The energy gap is 2.6 eV for CsAu(IO₃)₄, 3.74 eV for Cs₅Cu₃Cl₆I₂, 1.73 eV for Cs₂TeBr₄I₂, 1.32 eV for TeI (α), 4.37 eV for LiIO₃, 2.4 eV for Pb0.9Cd0.1I2, 3.64 eV for BaNbO(IO₃)₅, 2.37 eV for HgI, 0.14 eV for BiI and 2.3 eV for SbI₃.